Values from experiment

- TiAl2 (I41/amd, polycrystal, 1423 K): Solid solubility limit of Fe in TiAl2 at 1423 K (approximate): value (lab-measured) 2 mol%
- GeTe (R3m): Solubility limit of Al on the Ge site of rhombohedral GeTe (x in Ge1-xAlxTe, in percent), estimated from the lattice parameters; above it Al2Te3 appears as a second phase: value (lab-measured) 4 mol%